Measured properties

## Ni (Fm-3m): Approximate ferromagnetic Curie temperature of Ni containing 7.5 at.% In, against about 630 K for pure Ni in the same study
Measured results
value: 430 K

## Cr (Im-3m): Néel temperature (spin-density-wave antiferromagnetic order) of bulk Cr with 7.2 at.% Co; pure Cr orders at 311 K
Measured results
value: 286 K